Li0.5Ag0.5GaSe2
Band gap: 2.2 eV

PbSe
Band gap: 0.27 eV